Some typical values of the band gap are 0.1 eV for yttrium palladium bismuthide, 4.1 eV for bismuth germanate, 1.36 eV for RbBiS2 and 0 eV for Ca3Pd4Bi8.